Reported measurements

compound & method & value [cm2/(V s)] \\
\hline
C (Fd-3m, 300 K): In-plane carrier mobility at 300 K of bulk hexagonal graphite (P63/mmc), the layered phase of carbon, in place of diamond; the approximate value for graphite itself, not a difference, with electrons and holes not distinguished & experiment & 15000 \\